Table 7. Bandgap of some solids
Material	E_g (eV)
Ba₄Ga₄SnSe₁₂	2.16
Nb₂Sn₂O₇	2.3